rubidium chloride (RbCl)
Band gap: 8.29 eV

CsPbBr0.3Cl2.7
Band gap: 2.86 eV